Laboratory data

Task: give the experimental result for SrHfO3 (Pnma).
Answer: Ce3+ absorption energy 4.07 eV

Task: give the experimental result for Ca3Sc2Si3O12 (Ia-3d).
Answer: Ce3+ absorption energy 2.77 eV